Consider Zn0.05Cd0.95S, which has a band gap of around 2.48 eV.

CdSnSCl₂ has a 2.87 eV band gap.

The band gap of Zn0.92Cd0.08Se is 2.61 eV.

The band gap is 1.99 eV in Zn0.33Cd0.67Se, against 0.14 eV in Cd0.245Hg0.755Te.

Zn₅CdSe₆ is a semiconductor whose band gap is 2.43 eV.